Reported measurements

| composition | formation enthalpy [kJ/mol], lab-measured |
|---|---|
| U3Si2 (P4/mbm, tetragonal U3Si2) | -170.7 |
| CaN6 (Fddd) | 46.15 |
| Zr2Al3 (Fdd2) | -270 |
| AgCN (R3m, 298 K) | 146 |